Experimental results

compound & method & value [J per mol of N atoms] \\
\hline
Mo (Im-3m): Enthalpy of solution of dilute interstitial N in solid bcc Mo, for 1/2 N2(gas) = N(in Mo), positive meaning endothermic; the constant term of the standard Gibbs energy 78,500 + 27.367 T fitted to solubilities at 2173-2473 K & experiment & 78500 \\